Band gap
- Tl₄PbSe₃: 0.34 eV
- SnSe0.67S0.3I0.03: 0.97 eV